The band gap of CaPt3P is 0 eV, as it is metallic. What is the band gap of LaOs4P12? It has none, as it is a metal. SiP is a semiconductor with a band gap of around 1.71 eV. Cs3AuP2Se8 exhibits a band gap of about 2.24 eV. What is the band gap of Na0.3K0.7Ag2PS4? It is 2.89 eV. Eu3In2P4 is a semiconductor with a band gap of approximately 0.5 eV. The accepted value for the band gap of CdP2 is 2.02 eV. For Zn3(PS4)2, $E_g$ = 3.3 eV. The band gap of Al1.04In0.96P2 (2.3 eV) is narrower than that of CsAgPSe3 (2.55 eV).